Energy gap
- K2ZnSn2Se6: 1.71 eV
- HfS0.51Se1.49: 1.35 eV